With a band gap of 1.72 eV, MnCd4Te5 is a semiconductor.

Consider ErMnO3, which has a band gap of 1.6 eV.